GeSe2
Band-gap energy: 2.5 eV

CuIn5Se8
Band-gap energy: 1.32 eV

Pb4SeBr6
Band-gap energy: 1.6 eV

PrLuSe3
Band-gap energy: 1.56 eV

LiInSe2
Band-gap energy: 2.86 eV

Na2GeSe3
Band-gap energy: 2.6 eV

TlNi2Se2
Band-gap energy: 0 eV

Y4O4Se2.83
Band-gap energy: 1.28 eV

NiPSe3
Band-gap energy: 1.2 eV

Cs2Mo12Se14
Band-gap energy: 0 eV